| composition | unit cell, measured |
|---|---|
| Mg0.9Pd1.1 (P4/mmm) | c = 3.42 Å |
| Ba3SrTa2O9 (P-3m1, powder) | a = 5.95 Å, c = 7.47 Å |
| GeSb4Te7 (P-3m1, powder, hexagonal layered 12-layer stack) | a = 4.24 Å, c = 23.8 Å |
| NaC6O6N2H7 (P-1, 295 K) | 10.24 Å³ per atom |
| RbAmCO5 (P63/mmc) | a = 5.12 Å, c = 10.46 Å, 14.84 Å³ per atom |
| PbZn0.283Nb0.567Ti0.15O3 (P4mm, tetragonal perovskite) | a = 4.016 Å, c = 4.103 Å |
| N2H10CuC4O4Cl2 (C2/c, 120 K) | 10.11 Å³ per atom |
| As2O3 (P21/c) | 15.41 Å³ per atom |
| Zn0.852Mg0.148O (P63mc) | a = 3.253 Å, c = 5.188 Å |
| Ca0.25Sr0.75Pd3P (I41md, non-centrosymmetric tetragonal antiperovskite, 295 K) | a = 8.774 Å, c = 19.145 Å |
| AgCSN (C2/c, 293 K) | a = 8.792 Å, b = 7.998 Å, c = 8.207 Å |
| SnO2 (P42/mnm, nanostructure) | a = 4.722 Å, c = 3.18 Å |
| W0.92Mo0.08B2 (P63/mmc) | a = 2.99 Å, c = 13.905 Å |
| Rb4LiH3Se4O16 (P41) | a = 7.818 Å, c = 30.174 Å, 16.47 Å³ per atom |
| Eu2Sn5Au2 (P21/m) | 25.04 Å³ per atom |
| KCaPO4 (P-3m1, powder, trigonal low-pressure phase, 300 K) | a = 5.499 Å, c = 7.57 Å |
| Hf0.983Mn0.017S2 (P-3m1) | c = 5.86 Å |
| V0.7Ti0.3 (Im-3m) | a = 3.099 Å |
| H7C3N (P21/c, 220 K) | 8.18 Å³ per atom |
| WO3 (P6/mmm, powder) | a = 7.298 Å, c = 3.899 Å |
| NiS (P63/mmc, 300 K) | a = 3.439 Å, c = 5.351 Å, 13.71 Å³ per atom |
| FeTe0.97Se0.03 (P4/nmm) | a = 3.826 Å, c = 6.275 Å |
| NaNiO2 (C2/m) | 9.98 Å³ per atom |
| CsU2O4F5 (Cmcm, 293 K) | a = 12.149 Å, b = 11.862 Å, c = 12.366 Å, 18.56 Å³ per atom |
| NaAl11O17 (P63/mmc) | a = 5.596 Å, c = 22.526 Å, 10.53 Å³ per atom |
| Hf3Ge (P42/n, polycrystal) | a = 10.925 Å |
| TiFe2Sn (Fm-3m) | a = 6.068 Å, 13.96 Å³ per atom |
| Ta2Co3Ga (P63/mmc) | a = 4.861 Å |
| C6H3NS2 (P21/c, 293 K) | 12.81 Å³ per atom |
| Pb0.70Sn0.30Se0.70Te0.30 (Fm-3m, rocksalt solid solution) | a = 6.195 Å |
| CdC12O2N10H12 (P21/c, 296 K) | 9.88 Å³ per atom |
| Ti0.955Ta0.045O2 (I41/amd, film, 293 K) | a = 3.793 Å, c = 9.498 Å |